Table 5. Band gap of some solids
Material	$E_g$ (eV)
Cs2FeAgCl6	1.55
Er(FeGe)2	0
FeC2(SN)2	3.2
CuFe2Ge2	0